| Crystal | Gap (eV) |
|---|---|
| Ag₂Ta₄O₁₁ | 3.9 |
| neodymium(III) oxide (Nd₂O₃) | 4.6 |